When LiF (Fm-3m, 298 K) is measured, the elastic constant C44 is 64 GPa.

Researchers measured Th (Fm-3m, 300 K) and found that its elastic constant C44 is 48 GPa.

Researchers measured Os (P63/mmc, 300 K) and found that its elastic constant C44 is 259 GPa.

Researchers measured Fe0.311Ni0.689 (Fm-3m) and found that its elastic constant C44 is 127 GPa.

When ZrC (Fm-3m, roughly, at room temperature, from phonon dispersion curves) is measured, the elastic constant C44 is 160 GPa.

When SrF2 (Fm-3m) is measured, the elastic constant C44 is 32 GPa.

Researchers measured GaSe (P-6m2, 295 K) and found that its elastic constant C44 is 9 GPa.

Researchers measured CaF2 (Fm-3m, 298 K) and found that its elastic constant C44 is 34 GPa.